Measured properties

| formula | value [eV], measured |
|---|---|
| TiO2 (P42/mnm): Binding energy below the Fermi level of the peak of the filled Cr 3d level, which lies in the band gap just above the valence band, in rutile with 2.8% Cr on the cation sites (mainly Cr3+) | 2.7 |
| ZnS (F-43m): Bowing parameter b of the direct band gap of ZnS(x)Se(1-x) alloys, defined by Eg(x) = linear average of the ZnS and ZnSe gaps - b x(1-x); positive b puts the gap below the linear average | 0.456 |
| RbBr (Fm-3m): Activation energy for the association of O2-/anion-vacancy dipoles into O2- pair centres on annealing oxygen-doped RbBr (a kinetic barrier, positive; not a binding energy) | 0.79 |
| CdO (Fm-3m, film): Widest direct optical gap (the gap itself, with its Burstein-Moss shift) reached in CdO films doped with a nominal 1 to 4 at% Y, up from 2.24 eV in the undoped film | 2.62 |
| Cu7GeSe5I (F-43m, cubic argyrodite, 300 K): downward bowing of energy pseudogap with Ag fraction x | 0.27 |
| PbO (Pbcm): Band gap (lowest optical band transition) of tetragonal P4/nmm PbO (litharge). Orthorhombic Pbcm PbO (massicot) gives 2.67 eV in the same study, so the gap narrows on going from Pbcm to P4/nmm | 1.9 |
| BaTiO3 (P4mm, powder): Approximate rise in the optical band gap from BaTiO3 to BaTi0.2Sn0.8O3, with 80% of the Ti replaced by Sn (positive means a wider gap; the Sn-rich perovskite is cubic at room temperature, and the gap is not linear in Sn content) | 0.35 |
| AgCl (Fm-3m): Approximate distance by which a weak absorption shoulder and tail extends below (to lower energy than) the phonon-assisted indirect threshold of AgCl when under 1 mol% of the Cl is replaced by Br, at low temperature | 0.06 |
| ZnTe (F-43m): Band gap of the cinnabar (P3121) phase that zinc-blende ZnTe turns into above about 9 GPa: roughly 1.2 eV, under pressure. This is the phase's own gap, not a shift from zinc blende | 1.2 |
| CsI (Pm-3m): Photon energy of the emission from a relaxed exciton bound to an empty (positively charged) iodine vacancy in CsI, at liquid-helium temperature; the intrinsic emission lies at 3.67 eV | 2.72 |
| GaCuSe2 (I-42d): Band-gap bowing parameter b of CuGa1-xInxSe2 over the whole range of x, in Eg = (1-x)Eg(CuGaSe2) + x Eg(CuInSe2) - b x(1-x); positive means the gap lies below the straight line (uncertainty 0.08 eV) | 0.033 |
| LiGaS2 (Pna21): Photon energy of the blue photoluminescence band assigned to sulfur vacancies (F-centres) on the less stable of the two inequivalent S sites, which appears first when LiGaS2 is annealed in vacuum | 2.74 |
| C (Fd-3m): Depth below the conduction band minimum of the level attributed to single substitutional nitrogen in diamond, from the photon energy at which electron photoconduction turns on (positive means below the band edge; about 1e19 N per cm3, room temperature) | 1.9 |
| RbI (Fm-3m): Threshold photon energy (near-infrared edge) of the F' absorption band (I vacancy holding two electrons, the negatively charged vacancy) in RbI | 0.55 |
| Al (Fm-3m): Binding energy between a substitutional Mg atom and a nearest-neighbour vacancy in dilute fcc Al-Mg (positive means attraction; uncertainty ±0.04 eV, so zero within error) | -0.01 |
| BN (P63/mmc, powder, 8 K): Optical (excitonic) gap of the unchanged hexagonal BN (P63/mmc), the reference for the 6.36 eV of zinc-blende BN measured in the same way (8 K, ±0.04 eV) | 5.96 |